Table 9. Band gap of some solids
Material	E_g (eV)
Ge₃Bi₂Te₆	0.24
Bi₄Cl₃IO₄	2.24